How wide is the band gap in Mg2Ge0.2Si0.8? It's 0.79 eV.

The band gap of MgCu2O3 (1.0 eV) is narrower than that of Cd0.45Mg0.55Se (2.82 eV).

MgZn5 is metallic, so its band gap is 0 eV.